Table 1. Band gap of some solids
Material	Eg (eV)
K2HgSnSe4	2.01
mercury chromium selenide	0.84
CsHgGdSe3	2.54
Hg3Te2Cl2	2.63